Ca3Mn2O7 has a bandgap of around 1.29 eV.

CaCd2P2 (E_g = 1.58 eV) is a semiconductor.

CaC6 is a metallic conductor, and has no bandgap.

Dicalcium plumbide (E_g = 0.46 eV) is a narrow-gap material.